| Crystal | Band gap (eV) |
|---|---|
| Cu2EuGeSe4 | 1.74 |
| Ba3In2Cu2Se2O5 | 1.32 |
| Cu2ZnSnS0.92Se3.08 | 1.19 |
| LiIn2CuSe4 | 1.5 |
| CuCd2InSe4 | 1.05 |
| SiSe2 | 2.4 |
| TlSe | 0.74 |
| Pb2GeSe4 | 1.42 |
| MnCu2GeSe4 | 1.48 |
| GaSe | 2.05 |